For Cd0.9Zn0.1Te, the forbidden gap is 1.57 eV. What is the forbidden gap of cadmium silicon phosphide (CdSiP2)? It is 2.2 eV. What is the forbidden gap of Cd2Re2O7? It has none, as it is a metal. Cadmium tin arsenide possesses a forbidden gap of 0.26 eV. CsAgCdS2's forbidden gap is approximately 2.42 eV. Consider Ag2CdGeS4, which has a forbidden gap of about 2.32 eV. For Cd4SiSe6, the forbidden gap is approximately 1.95 eV. Cadmium tin phosphide's forbidden gap is 1.17 eV. For CaCd2P2, the forbidden gap is approximately 1.58 eV. SrCdGeSe4 is a semiconductor with a forbidden gap of around 1.9 eV.